DyNbO4 is a wide-gap material with a band gap of 4.93 eV. Sr2CdGe2OS6 possesses a band gap of 3.13 eV. The conduction band of Sr2MgWO6 lies 3.6 eV above its valence band. The band gap of Rb1.56Ni0.78Ti7.22O16 is approximately 2.45 eV.